The bandgap in barium metaniobate amounts to 3.77 eV.

For Nb3Be, the bandgap is zero.